UIrSi₃ is a metallic conductor, and has no band gap. Take the band gap of Mg2Ge0.2Si0.8 to be approximately 0.79 eV. CeNi₂Si₂ has no band gap: it is a metal. Consider Y₃Si₅N₉O, which has a band gap of about 4.0 eV.